Band gap
- Fe0.17ZrSe2: 0.43 eV
- ZrNi2Sn: 0 eV
- Zr0.8Ti0.2S3: 1.65 eV
- BaZrN2: 1.97 eV
- zirconium monosulfide (ZrS): 0 eV
- NaZrCuSe3: 1.0 eV